Experimental results

formula, source, value [% of implanted Pb atoms]
Al2O3 (R-3c): Substitutional fraction of Pb implanted into sapphire at a dose of 1e14 ions/cm2 (approximate); the Pb atoms lie almost on lattice sites along the Al rows, measured, 80